For rubidium telluride (Rb2Te), the gap is 3.3 eV. For Ge8Sb2Te11, the gap is 0.58 eV. With a gap of 1.72 eV, MnCd4Te5 is a semiconductor. The gap in Cd0.877Zn0.123Te amounts to 1.58 eV.